{"formula": "UCoO4 (Imma)", "source": "lab-measured", "unit cell": "a = 6.497 Å, b = 6.952 Å, c = 6.497 Å, 12.23 Å³ per atom"}
{"formula": "KTaO3 (Pm-3m, cubic perovskite)", "source": "lab-measured", "unit cell": "a = 3.989 Å"}
{"formula": "Mn3Pd7 (Fm-3m)", "source": "lab-measured", "unit cell": "a = 3.912 Å"}
{"formula": "N4H20CoC6O4S2Cl (Fdd2, 296 K)", "source": "lab-measured", "unit cell": "a = 10.508 Å, b = 17.108 Å, c = 15.702 Å, 9.29 Å³ per atom"}
{"formula": "SrBr2 (Pnma)", "source": "lab-measured", "unit cell": "a = 11.42 Å, b = 4.3 Å, c = 9.2 Å, 37.65 Å³ per atom"}
{"formula": "RbC6O6N2H5 (P21/c, 293 K)", "source": "lab-measured", "unit cell": "11.29 Å³ per atom"}
{"formula": "BaNaH3Pd (P63/mmc, 150 K)", "source": "lab-measured", "unit cell": "a = 6.049 Å, c = 6.061 Å"}
{"formula": "PrO2 (Fm-3m, powder, fluorite)", "source": "lab-measured", "unit cell": "a = 5.393 Å"}
{"formula": "Cr0.36Mn0.36Fe0.36Co0.36Ni0.36Ga1.2O4 (Fd-3m, cubic spinel)", "source": "lab-measured", "unit cell": "a = 8.354 Å"}
{"formula": "V0.9Nb1.1SC (P63/mmc, 293 K)", "source": "lab-measured", "unit cell": "a = 3.233 Å, c = 11.194 Å"}
{"formula": "AlCuH8C4N8OF5 (Ima2, 298 K)", "source": "lab-measured", "unit cell": "a = 16.331 Å, b = 8.936 Å, c = 8.288 Å, 10.80 Å³ per atom"}
{"formula": "KFe2As2 (I4/mmm)", "source": "lab-measured", "unit cell": "a = 3.842 Å"}